What is the bandgap of KFe2As2? It has none, as it is a metal.

What is the bandgap of Fe2TiO4? It is about 2.12 eV.

The conduction band of Na2FeH4C5(N2O)3 lies around 2.45 eV above its valence band.

CaFe2O4's bandgap is 1.9 eV.